Tl₃AsSe₃ exhibits a bandgap of 1.3 eV. For Tl, the bandgap is zero. For Tl₂HgGeSe₄, the bandgap is 1.28 eV. How wide is the bandgap in CsTl0.84Cl3? It's approximately 2.5 eV. Tl₄PbSe₃ has a bandgap of 0.34 eV. For TlInGe₂Se₆, $E_g$ = 2.38 eV. TlSn₂I₅ has a bandgap of 2.14 eV. Tl₃SbS₃ is a semiconductor with a bandgap of about 1.8 eV. The bandgap of Tl₂Te₃ is 0.7 eV. With a bandgap of 1.66 eV, Tl0.9In0.9Sn0.1Se2 is a semiconductor.